compound & method & refractive index \\
\hline
CsI (Pm-3m, at 2000 nm, 297 K) & experiment & 1.7462 \\
MgSb2(H4O3)6 (P3, at 589 nm, in the basal plane) & experiment & 1.57 \\
Al2GaN3 (P63mc, at 632.8 nm, in the basal plane) & experiment & 2.176 \\
AlPO4 (P3221, at 589 nm, along c) & experiment & 1.529 \\
MnTiO3 (R-3, at 589 nm, along c) & experiment & 2.21 \\
GaAs (F-43m, at 1652 nm, 295 K) & experiment & 3.366 \\
Eu2SiO4 (P21/c, at 589 nm, greatest principal value, 295 K) & experiment & 1.915 \\
LiTaO3 (R3c, at 2000 nm, in the basal plane) & experiment & 2.1066 \\
CO (P213, film, at 632.8 nm, 20 K) & experiment & 1.3 \\
GaP (F-43m, at 775 nm) & experiment & 3.209 \\
KNaSO4 (P3m1, powder, at 589 nm, along c) & experiment & 1.494 \\
K0.94Ca0.02Na0.01Cu2.03Zn0.02Fe0.01S2.05O10H2.59 (C2/m, at 589 nm, greatest principal value) & experiment & 1.714 \\